Experimental results

## C (R-3m, 298.16 K): Enthalpy of the transition from ordinary graphite to cubic diamond at 298 K, H(diamond) minus H(graphite), per mole of C, +/-85; positive means diamond lies higher. The reference is ordinary (normally hexagonal) graphite, not pure rhombohedral graphite
Lab-measured results
value: 1896 J/mol (international joules)